Measured properties

Experiments find that CdC2N4H8S2Cl2 (Pmn21, 293 K) has a unit cell of a = 13.148 Å, b = 5.834 Å, c = 6.501 Å, 13.12 Å³ per atom.

Experiments find that Li4NCl (R-3m, powder) has a unit cell of a = 3.662 Å, c = 19.772 Å.

Experiment gives MnO (R-3m, powder, rhombohedrally distorted rock salt) a unit cell of a = 3.149 Å, c = 7.591 Å.

Experiments find that YbS (Fm-3m, polycrystal, 300 K) has a unit cell of a = 5.695 Å.

Experiment gives SnSb (R-3m) a unit cell of a = 4.307 Å, c = 10.721 Å, 28.70 Å³ per atom.

Experiment gives Li2AgSb (F-43m) a unit cell of a = 6.583 Å, 17.83 Å³ per atom.

Experiment gives ZnCr1.95Ta0.05Se4 (Fd-3m, doped, cubic normal spinel) a unit cell of a = 10.479 Å.

Experiment gives Ba2Zn(BO3)2 (Pca21) a unit cell of b = 8.72 Å.

Experiment gives Ba2VP2O9 (C2) a unit cell of 15.30 Å³ per atom.

Experiment gives CuCSN (Pbca) a unit cell of a = 6.662 Å, b = 10.994 Å, c = 7.224 Å, 16.53 Å³ per atom.

Experiment gives YbCu5 (P6/mmm) a unit cell of a = 4.994 Å, c = 4.126 Å, 14.85 Å³ per atom.

Experiment gives Pb0.884Cd0.116Te (Fm-3m, rock salt solid solution, 300 K) a unit cell of a = 6.412 Å.

Experiments find that C8H12O3 (P-1, 295 K) has a unit cell of 9.09 Å³ per atom.

Experiment gives H6C2I2N (P-1, 295 K) a unit cell of 14.74 Å³ per atom.

Experiment gives C7H8O5 (C2/c) a unit cell of 9.26 Å³ per atom.

Experiment gives KS2O3 (Cc) a unit cell of 18.19 Å³ per atom.

Experiment gives CuH16Cl2O16 (P21/c, 273 K) a unit cell of 9.87 Å³ per atom.

Experiments find that Cu3SbSe4 (I-42m) has a unit cell of a = 5.654 Å.

Experiment gives C3H9O2N2Cl (P21, 293 K) a unit cell of 9.47 Å³ per atom.

Experiments find that Cs2SnBr1.14Cl4.86 (Fm-3m) has a unit cell of a = 10.47 Å.

Experiment gives Dy (P63/mmc) a unit cell of a = 3.59 Å, c = 5.647 Å.

Experiment gives Mg0.866Ca0.134O (Fm-3m, film) a unit cell of a = 4.28 Å.

Experiments find that EuLiGe2 (Pnma, 200 K) has a unit cell of b = 3.973 Å.

Experiments find that CsSnI3 (Pnma, 300 K) has a unit cell of a = 10.35 Å, b = 4.763 Å, c = 17.684 Å, 43.59 Å³ per atom.